The band gap in CuAlBr3Cl amounts to about 4.39 eV.

Cu0.59Ga0.575Ge0.42S2 has a 2.41 eV band gap.